Reported measurements

- BaO2 (I4/mmm, powder, 5 K): Magnetization per formula unit at 5 K in a field of 5 T, with 22.8% of Ba replaced by K (not saturated: nearly linear in field, no long-range order): value (measured) 0.03 muB per formula unit
- Mn2AlV (Fm-3m, film, 25 nm, 30 K): Saturation moment at 30 K (approximate) of a Mn2VAl film with V and Al only partly ordered: L21 order parameter about 0.7 (1 = full V/Al order, 0 = random), B2 order parameter about 1; Mn-V antisites were not quantified and may also lower it: value (measured) 1.3 muB per formula unit
- Mn3SnC (Pm-3m, polycrystal, 5 K): Net magnetic moment per Mn3SnC formula unit in the non-collinear ferrimagnetic ground state, from the magnetization at 5 K in a field of 5 T: value (measured) 1.17 muB per formula unit
- Fe3Ge (Fm-3m, polycrystal, 5 K): Spontaneous magnetic moment per Fe3Ge formula unit (three Fe atoms) of cubic D03 Fe3Ge at 5 K, where the measured order is ferromagnetic (Fe spins parallel): value (measured) 5.29 muB per formula unit
- Y2Mn2O7 (Fd-3m, powder, 5 K): Saturation magnetisation of ferromagnetic Y2Mn2O7 per formula unit (two Mn atoms) at 5 K, in fields up to 2 T, where saturation may be incomplete: value (measured) 5.3 muB per formula unit
- Cr2CoO4 (Fd-3m, powder, 30 K): Net magnetization per formula unit at 30 K in 5 T (ferrimagnetic, not fully saturated) of CoCr2O4 with 50% of the Co replaced by Mn, up from 0.21 muB undoped: value (measured) 0.72 muB per formula unit
- BaO2 (I4/mmm, powder, 5 K): Magnetization per formula unit at 5 K in a field of 5 T, with 32.5% of Ba replaced by K (not saturated: nearly linear in field, no long-range order): value (measured) 0.082 muB per formula unit
- AlFe3 (Fm-3m, powder, 300 K): Saturation moment per formula unit at 300 K with one Fe in three replaced by Ni (Fe2NiAl, Ni mostly on the sites with 4 Fe and 4 Al neighbours), down from 5.00 muB for Fe3Al in the same study: value (measured) 4 muB per formula unit